Table 1. Bandgap of some solids
Material	E_g (eV)
BiTeBr	0.62
CsPb2Cl1.77Br3.23	3.91
CuBr	2.99
RbPb2Cl2Br3	3.62
Ba1.812H2.618Br	3.1
InBr	2.13